The band-gap energy is 3.05 eV for CeClO, 0 eV for CeCo2Si2, 0 eV for Ce2RhIn8 and 3.51 eV for CsNiCl3.